The gap of calcium boride (1.0 eV) is narrower than that of Ga₄B₂O₉ (4.46 eV).

Strontium tetraborate (SrB₄O₇) is characterized by a gap of 10.33 eV.

Cr₅B₃ has a gap of 0 eV. It is a metal.